Laboratory data

- Fe0.4V1.6O3 (R-3c): unit cell (lab-measured) a = 4.99 Å, c = 13.86 Å